K6CdTe4 exhibits a gap of 2.51 eV. The valence and conduction bands of Li2SnTeO6 are separated by about 4.0 eV.